Values from experiment

## TiO2 (P42/mnm, film): Room-temperature in-plane saturation magnetisation of an oxygen-deficient rutile TiO2 film with about 4% of O replaced by N (approximate), up from about 5 emu/cm3 in the undoped film
Measured results
value: 30 emu/cm3